Band-gap energy
- SrBi2Nb2O9: 3.43 eV
- Nb6Sn5: 0 eV
- NbN: 0 eV
- FeNb4Se8: 0 eV
- Hg3NbF6: 0 eV
- Nb3Sn2: 0 eV
- Nb3As: 0 eV
- LiBi4Nb3O14: 3.0 eV
- MgNb2O6: 4.2 eV
- La3NbO7: 3.9 eV